| Crystal | Gap (eV) |
|---|---|
| GaP0.5As0.5 | 2.03 |
| Cu0.645Ga0.615Ge0.38S2 | 2.28 |
| CsGaS3 | 2.78 |
| thallium gallium diselenide | 1.93 |
| LaMg6Ga6S16 | 3.0 |
| In0.8Ga1.2HgSe4 | 1.89 |